GaAs0.5Sb0.5 is known to have a band gap of 0.81 eV.

Cu0.735Ga0.71Ge0.285S2 has a 2.11 eV band gap.

Consider FeGa2.724Al0.276, which has a band gap of 0.42 eV.

For TlGaSe2, $E_g$ = 1.93 eV.